Table 1. Band gap of some solids
Material	E_g (eV)
CaSiN2 (orthorhombic)	4.16
Ca2CdAs2	1.0
CaPtSi3	0
calcium bismuth titanate	3.36
CaPt3P	0
Ca2Al3Si4	0
CaLa2Ti3O10	3.4
Ca2CdTeO6	3.9
dicalcium plumbide (Ca2Pb)	0.46
CaBi3	0